B4C is known to have a forbidden gap of 2.09 eV.

What is the forbidden gap of TiB? It has none, as it is a metal.

What is the forbidden gap of CrB2? It has none, as it is a metal.

TaB has a forbidden gap of 0 eV. It is a metal.

With a forbidden gap of approximately 3.3 eV, B6P is a wide-gap material.

Consider LaBS3, which has a forbidden gap of 3.18 eV.